KTa0.5Nb0.5O3
Energy gap: 3.6 eV

KZrCuS₃
Energy gap: 1.4 eV

KVO₃
Energy gap: 3.1 eV

K₂HgSnSe₄
Energy gap: 2.01 eV